Experimental results

formula	value (experimental) [cm-1/GPa^2]
Sb (R-3m, 300 K): Quadratic coefficient b in ω = 110 - 2.4 P + b P^2 (cm-1, P in GPa) for the Eg Raman mode under hydrostatic pressure up to about 8 GPa (uncertainty 0.07); negative means the softening accelerates	-0.1